Pb0.4Ca0.3Sr0.3MoO4 has a band gap of approximately 3.4 eV. Calcium manganate has a band gap of approximately 1.55 eV. Ca2GeGa2S6O is a wide-gap material whose band gap is approximately 3.15 eV. CaHg5 is a metal, with no band gap. The band gap of CaGe3 is 0 eV, as it is metallic. What is the band gap of CaIr2? It has none, as it is a metal.